The valence and conduction bands of La₂PbSe₄ are separated by around 1.26 eV.

Take the band gap of PbBi₂Se₄ to be 0.32 eV.

How wide is the band gap in Pb0.94Sn0.06Se0.94Te0.06? It's 0.16 eV.

It takes 0.2 eV to lift an electron across the band gap of Pb0.8Sn0.2Te.

How wide is the band gap in PbSnF₄? It's approximately 3.5 eV.

How wide is the band gap in Pb0.93Sn0.07Te? It's around 0.16 eV.

Consider KPb₂Cl₅, which has a band gap of about 4.79 eV.

The valence and conduction bands of PbTb₂Te₄ are separated by around 0.49 eV.

Take the band gap of PbBiO₂Br to be 2.47 eV.

For Cs₄PbI₆, the band gap is 3.38 eV.